Researchers measured AlN (P63mc, film, wurtzite, spectroscopic ellipsometry, 300 K) and found that its band gap is 6.06 eV.
Researchers measured Sr2Fe2O5 (Ima2, film, optical transmission edge) and found that its band gap is 2.0 eV.
When Zn0.70Mg0.30O (P63mc) is measured, the band gap is 3.9 eV.
Researchers measured Ni0.98Mn0.02O (R-3m, film, UV-visible absorption) and found that its band gap is 3.61 eV.
When Ca(SbO3)2 (P-31m, powder, optical) is measured, the band gap is 5.0 eV.
When Sr2TaInO6 (P21/c, powder, diffuse reflectance) is measured, the band gap is 3.84 eV.
When ZrNiSn0.97Sb0.03 (F-43m, doped, half-Heusler, ARPES, 17 K) is measured, the band gap is 0.66 eV.
When Gd2CuO4 (I4/mmm, powder, diffuse reflectance) is measured, the band gap is 1.41 eV.
Researchers measured Zn3CdSe4 (F-43m, photoluminescence, 15 K) and found that its band gap is 2.46 eV.
Researchers measured InSe (R3m, film, layered, electroreflectance (electroabsorption by reflection), 300 K) and found that its band gap is 1.23 eV.
When Zn(RhO2)2 (Fd-3m, film) is measured, the band gap is 2.1 eV.
Researchers measured TiBrO (Pmmn, transmittance edge) and found that its band gap is 2.0 eV.
Researchers measured Cu1.6Ag0.4CdSnS4 (I-42m, film, external quantum efficiency onset of a solar cell) and found that its band gap is 1.41 eV.
When Ca2NiOsO6 (P21/c, polycrystal, transport gap from activated four-probe dc conductivity) is measured, the band gap is 0.33 eV.
Researchers measured BaGa2GeS6 (R3) and found that its band gap is 3.37 eV.
When Ga4Ge(PbS3)4 (P-421c, optical spectrum) is measured, the band gap is 2.35 eV.
When Zn0.83Cd0.17Se (F-43m, free-exciton photoluminescence at room temperature) is measured, the band gap is 2.43 eV.
When CsAgCl2 (Cmcm, nanostructure, UV-vis absorption) is measured, the band gap is 3.98 eV.
When PbSe (Fm-3m, rocksalt, optical absorption, 82 K) is measured, the band gap is 0.18 eV.
When NiS (P63/mmc, hexagonal NiAs-type, low-temperature phase, optical reflectivity) is measured, the band gap is 0.15 eV.
When Mg0.2022Ga1.7978O3 (C2/m, beta (monoclinic), UV-vis absorption, 300 K) is measured, the band gap is 5.08 eV.
When YPtSb (F-43m, high-temperature resistivity) is measured, the band gap is 0.16 eV.
When Al0.1Ga0.9As (P63mc, photoluminescence peak, 2 K) is measured, the band gap is 1.57 eV.
When LiMgN (Fm-3m, photoacoustic spectroscopy) is measured, the band gap is 3.2 eV.
When Ne (Fm-3m, at an unstated temperature, by optical transmission, on a film) is measured, the band gap is 21.58 eV.
Researchers measured Bi2Zr2O7 (Fm-3m, powder, defect fluorite, UV-Vis-NIR diffuse reflectance) and found that its band gap is 2.27 eV.
When SrHgGeSe4 (Ama2, powder) is measured, the band gap is 2.42 eV.
When SrCdSiS4 (Ama2, powder, orthorhombic layered, UV-vis-NIR diffuse reflectance) is measured, the band gap is 3.61 eV.
Researchers measured Nd4Se3O4 (Amm2, powder, diffuse reflectance) and found that its band gap is 1.9 eV.
Researchers measured Mn2As4H32S16N8 (P2/c, optical absorption edge) and found that its band gap is 2.31 eV.
Researchers measured CaMoO4 (I41/a, powder, tetragonal scheelite, UV-vis diffuse reflectance) and found that its band gap is 3.79 eV.
When Ga1.4Fe0.6O3 (C2/m, film, optical transmission) is measured, the band gap is 2.75 eV.